The valence and conduction bands of CuB2O4 are separated by 4.0 eV.

For Au3Cu, the energy gap is zero.

CuCrO2 has an energy gap of 3.2 eV.

Another example is EuCu2SiS4, with an energy gap of 2.36 eV.